RbWTaO₆ exhibits a bandgap of 3.8 eV.

KGd(WO₄)₂'s bandgap is approximately 4.3 eV.

CsZr0.5W1.5O6 is known to have a bandgap of approximately 3.5 eV.

Consider silver tungsten oxide, which has a bandgap of around 3.21 eV.

For vanadium tetrasulfide (VS₄), the bandgap is 1.0 eV.

With a bandgap of approximately 0.62 eV, trivanadium pentoxide (V₃O₅) is a semiconductor.

What is the bandgap of Bi0.6Dy0.4VO4? It is 2.62 eV.

TmV₂BiO₈'s bandgap is around 2.61 eV.

Te₂V₂O₉ is a semiconductor whose bandgap is 2.0 eV.

V₈C₇ is metallic, so its bandgap is 0 eV.